| Crystal | $E_g$ (eV) |
|---|---|
| SrPd2Ge2 | 0 |
| Sr2ScO3CuSe | 2.95 |